chromium antimony triselenide
Energy gap: 0.7 eV

chromium
Energy gap: 0 eV